Measured properties

composition	unit cell (measured)
LiCoCrF6 (P42/mnm)	c = 9.13 Å
TaTiNbVSe8 (P-3m1)	a = 3.48 Å, c = 6.13 Å
FeCuO2 (C2/m, powder, 4 K)	b = 3.04 Å
VAg(PSe3)2 (C2)	a = 6.34 Å, b = 11.02 Å, c = 6.98 Å
K2AgAs (C2221)	c = 6.02 Å
Ca3TaGa1.5Al1.5Si2O14 (P321, 293 K)	a = 8.08 Å, c = 4.96 Å
P2H23C4N3O9 (P-1, 273 K)	7.8 Å³ per atom
C13H12Cl2N2OZn (P-1, 293 K)	11.9 Å³ per atom
Co3B7IO13 (Pca21)	a = 8.6 Å, b = 8.57 Å, c = 12.12 Å, 9.3 Å³ per atom
Li5ReN4 (Pmmn, powder, 293 K)	a = 6.72 Å, b = 6.63 Å, c = 4.89 Å
Na3SbS3 (P213, powder, 295 K)	a = 8.7 Å
LiCoPO4 (Pnma, 298 K)	a = 10.19 Å, b = 5.91 Å, c = 4.69 Å, 10.1 Å³ per atom
Sr3MgSi2O8 (P21/c)	12.8 Å³ per atom
FeCl3 (R-3)	a = 6.07 Å, c = 17.42 Å, 23.1 Å³ per atom
Sr2InO3CuSe (P4/nmm, powder)	c = 15.82 Å
Na0.9771Fe0.9Co0.1O2 (R-3m)	a = 3.02 Å, c = 16.09 Å
SnSe (Pnma, powder, alpha-SnSe, GeS type, orthorhombic Pnma, Pnma setting)	a = 11.5 Å, b = 4.15 Å, c = 4.44 Å
KICl4 (P21/c)	32.4 Å³ per atom
C9H10N4OS (P1, 173 K)	9.9 Å³ per atom
CsIrF6 (R-3, powder)	a = 7.85 Å
RaF2 (Fm-3m)	a = 6.38 Å, 21.7 Å³ per atom
C10H7BrN2O2 (P-1, 153 K)	11.1 Å³ per atom
Ba3InIr2O9 (P63/mmc, powder, hexagonal perovskite (6H type), 300 K)	a = 5.83 Å, c = 14.49 Å
BaTiO3 (P4mm, powder, tetragonal perovskite, 300 K)	a = 4 Å, c = 4.03 Å